LuGa3 is a metal, with no band gap.

The valence and conduction bands of In0.99Ga0.01As are separated by 0.41 eV.

Consider GaSb, which has a band gap of 0.7 eV.

UCoGa is a metal (Eg = 0 eV).

For Y3GaO6, the band gap is 5.49 eV.

BaGa2SiS6 has a 3.75 eV band gap.

NbNi2Ga is a metal, with no band gap.

GaInP2 and LiGaSe2 have band gaps of 1.9 and 3.57 eV, respectively.

With a band gap of about 1.1 eV, Ga2Te3 is a semiconductor.